For NaInS1.5Se0.5, the band gap is 2.89 eV. The valence and conduction bands of NaIn0.9Fe0.1O2 are separated by about 2.8 eV. The conduction band of indium(III) telluride lies 1.0 eV above its valence band. CeRhIn5 is a metal, with no band gap. In0.14Ga0.86Sb (Eg = 0.55 eV) is a semiconductor. How wide is the band gap in indium monophosphide (InP)? It's approximately 1.35 eV.